Energy gap
- Tl2In2SeS3: 2.19 eV
- TlPb2Br3I2: 2.53 eV
- Tl4SiSe4: 1.7 eV
- Cs2AgTlBr6: 0.95 eV
- Tl2TeI6: 1.47 eV
- Tl3Bi3(PS4)4: 1.88 eV
- PtTl2: 0 eV
- TlInGe2Se6: 2.38 eV
- Tl3Y: 0 eV
- K8Na3Tl13: 0 eV